Take the band gap of CoGa2O4 to be around 3.55 eV. The band gap is 3.76 eV in Cu6Ge6O24H12, against 3.16 eV in Co2GeO4. For CsMg0.25W1.75O6, the band gap is 3.5 eV. The conduction band of CaTaO2N lies about 2.4 eV above its valence band. Mn2V2O7 is known to have a band gap of 1.75 eV. Another example is Cs2O, with a band gap of about 2.0 eV. The valence and conduction bands of La4Se3O4 are separated by 1.89 eV. Another example is Ti0.99Sn0.01O2, with a band gap of around 3.32 eV. Ho2O3 has a 5.3 eV band gap.